Cs3Sb0.26Bi1.74Cl9 is a semiconductor. Its gap is around 2.95 eV.

For CsCdTmTe3, E_g = 2.01 eV.

Another example is Cs2SnI0.43Cl5.57, with a gap of around 3.32 eV.

Cs2Ag2SnS4 has a 2.72 eV gap.

CsBa2SnS4Cl is a semiconductor with a gap of approximately 2.6 eV.

The gap of Cs2TiI6 is 1.02 eV.

CsF is known to have a gap of 9.9 eV.

The gap is 2.6 eV in CsAu(IO3)4, against 1.87 eV in CsSnCl0.3Br2.7.

Cs2Hg6S7 exhibits a gap of about 1.63 eV.